| Crystal | $E_g$ (eV) |
|---|---|
| In0.14Ga0.86Sb | 0.55 |
| Ag₅SbS₄ | 1.6 |
| Yb(MnSb)₂ | 0.4 |
| RuSbTe | 0.5 |